Band-gap energy
- Sr(ZnN)2: 1.6 eV
- SrCdSiS4: 3.61 eV